MoP (P-6m2, powder): Lattice constant c under 10.3 GPa of hydrostatic pressure at room temperature; it shrinks with pressure, from 3.1993 A at 0.8 GPa | lab-measured | value 3.1708 A
Ga2O3 (C2/m): Nearest-neighbour Sn-O distance around dilute Sn in beta-Ga2O3, with Sn found on the octahedral (6-fold) Ga site rather than the tetrahedral one | lab-measured | value 2.03 A
Y2Si2O7 (C2/m, powder): Lattice constant b (unique axis) of Y2Si2O7 in the gamma form (P21/c, two formula units per cell) instead of the C2/m beta form; the absolute value in the P21/c cell, not a difference | lab-measured | value 10.841 A
V (Im-3m, polycrystal, 295 K): Cubic lattice constant of bcc vanadium compressed to 29 GPa at room temperature (the same study's fitted zero-pressure volume is 13.91 A^3 per atom, i.e. a = 3.030 A) | lab-measured | value 2.898 A
NiSbS (P213, powder, 295 K): Sb–Se bond length in the anion pair when Se replaces all of the S in NiSbS (isostructural end member NiSbSe, not a dilute dopant), at room temperature | lab-measured | value 2.665 A
W (Pm-3n, film, 5.3 nm): Lattice-plane spacing, assigned to (210) of A15 beta-W, in a 5.3 nm film with 25% of the W replaced by Ta; the TEM uncertainty is ±0.024 Å, so it is unchanged within error from the 2.2584 Å reference spacing of pure beta-W | lab-measured | value 2.252 A
TiC (Fm-3m): Shortening of the average nearest-neighbour Ti-C distance below half the lattice constant, caused by carbon vacancies in TiC0.76 and TiC0.79 (positive means shorter) | lab-measured | value 0.03 A
SnP (I4mm): P-P bond length within the phosphorus pairs of the layered trigonal (P-3m1) polymorph of SnP | lab-measured | value 2.2 A